Experimental results

composition, source, unit cell
SrBr2 (P4/n), lab-measured, "a = 11.63 Å, c = 7.15 Å, 32.2 Å³ per atom"